For NaHfCuS3, the band gap is 1.5 eV. The valence and conduction bands of ZnGa6Pb5S15 are separated by about 2.32 eV. Another example is S, with a band gap of around 2.6 eV. Rb2TiCu2S4 (E_g = 2.19 eV) is a semiconductor. The accepted value for the band gap of NaLiZnS2 is 3.41 eV. Another example is PbS0.5Se0.5, with a band gap of about 0.33 eV.